Laboratory data

| compound | unit cell, experimental |
|---|---|
| NdZnSbO (P4/nmm, powder, 293 K) | a = 4.158 Å, c = 9.45 Å |
| GdIn3 (Pm-3m, 295 K) | a = 4.607 Å |
| U2Ru2Sn (P4/mbm) | c = 3.558 Å |
| Dy2CoSi2 (C2/m) | 18.75 Å³ per atom |
| PtI4 (Pbca) | a = 6.9 Å, b = 12.9 Å, c = 15.64 Å, 34.80 Å³ per atom |
| Ti0.994Y0.006O2 (I41/amd, nanostructure) | a = 3.796 Å, c = 9.557 Å |
| K3YbV2O8 (P-3m1, 293 K) | a = 5.845 Å, c = 7.569 Å |
| SnC4H12S2Cl4 (P21/c, 173 K) | 13.74 Å³ per atom |
| EuCu2Ge2 (I4/mmm, 298 K) | a = 4.218 Å, c = 10.299 Å |
| C17H17AgN2O3S (P21/c, 173 K) | a = 9.809 Å, b = 15.424 Å, c = 11.597 Å |
| CaF2 (Fm-3m, 100 K) | a = 5.451 Å, 13.50 Å³ per atom |
| NdNbO4 (C2/c) | b = 11.28 Å |